With a bandgap of around 1.57 eV, BaCu2Ge0.3Sn0.7Se4 is a semiconductor.

The accepted value for the bandgap of Cu₂BaSnSe₃S is 1.55 eV.